Forbidden gap
- K7NbAs4: 1.8 eV
- As4U3: 0 eV
- Ga0.832In0.168As0.134Sb0.866: 0.56 eV
- IrAsSb: 0.4 eV